cadmium thioindate
Band gap: 2.28 eV

BaCd2P2
Band gap: 1.46 eV